[lab-measured] HoRhSn (P-62m, at 1.5 K, by neutron diffraction): direction of the moments = along c
[lab-measured] TbGa2 (P6/mmm, below 18.5 K, by magnetisation measurements, on a single crystal): direction of the moments = in the basal plane
[lab-measured] CeTe (Fm-3m, by neutron diffraction): direction of the moments = along [111]
[lab-measured] FeBr2 (P-3m1): direction of the moments = along c
[lab-measured] TmAl2 (Fd-3m, on a single crystal): direction of the moments = along [111]
[lab-measured] CeCuAl3 (I4mm, below 2.7 K, by neutron diffraction, on a single crystal): direction of the moments = along [110]
[lab-measured] Cu2Fe2Ge4O13 (P21/m, from the magnetisation's angular dependence, on a single crystal): direction of the moments = in the plane of the 4.9 Å and 12.1 Å axes, about 45° from the 4.9 Å axis
[lab-measured] VNb3S6 (P6322): direction of the moments = in the basal plane
[lab-measured] Nd (P63/mmc, at a low temperature): direction of the moments = in the basal plane
[lab-measured] MnMoO4 (C2/m, for the two Mn sites, at 5.5 K, by neutron diffraction, on a powder): direction of the moments = perpendicular to the 9.5 Å axis, at 67° and 58° to the 10.5 Å axis
[lab-measured] RbVBr3 (P63cm): direction of the moments = in the basal plane
[lab-measured] ErRh2Si2 (I4/mmm, of the Er moments, at 4.2 K, by neutron diffraction, on a polycrystal, for Er): direction of the moments = in the basal plane
[lab-measured] CuDySb2 (P4/nmm, at 1.5 K, by neutron diffraction, on a powder): direction of the moments = in the basal plane
[lab-measured] USO (P4/nmm, at liquid-helium temperature, by neutron diffraction): direction of the moments = along c
[lab-measured] ErPd2Si2 (I4/mmm, at 3 K, by polarised neutron diffraction, on a single crystal): direction of the moments = mainly along c
[lab-measured] DyRh2Si2 (I4/mmm, of the Dy moments, below 18 K, by neutron diffraction, on a powder, for Dy): direction of the moments = canted by about 19° from c